Ba2YInSe5 exhibits a band gap of approximately 2.31 eV.

How wide is the band gap in In0.821Ga0.179As? It's about 0.54 eV.